iron arsenic sulfide
Band gap: 0.78 eV

Cs2SnAs2Se9
Band gap: 1.45 eV

magnesium arsenide (Mg3As2)
Band gap: 2.6 eV

V3AsN
Band gap: 0 eV

Ga2.5As1.5Se1.5
Band gap: 1.6 eV

manganese arsenide (MnAs)
Band gap: 0 eV

SrPtAs
Band gap: 0 eV

La4As3
Band gap: 0 eV

AgHgAsS3
Band gap: 1.9 eV

PrFe4As12
Band gap: 0 eV